The gap in AgHgAsS3 amounts to about 1.9 eV.

For In4S5, $E_g$ = 0.9 eV.

Pb0.8Sn0.2S is characterized by a gap of around 1.22 eV.

What is the gap of Rb6Ta4S25? It is 2.35 eV.

For LaS3Y, $E_g$ = 2.0 eV.

Cu3AsS3 has a gap of around 1.0 eV.